Some typical values of the band gap are 6.1 eV for rubidium iodide, 0 eV for Rb2Cr3As3, 2.38 eV for rubidium hexachlorotellurate(IV) (Rb2TeCl6), 1.45 eV for RbCu2VS4, 2.0 eV for RbEuAsS3, 5.79 eV for RbZn2BBr2O3, 2.74 eV for rubidium germanium bromide, 0 eV for Rb3Cu8S6, 3.8 eV for RbWTaO6 and 1.75 eV for RbHgSbSe3.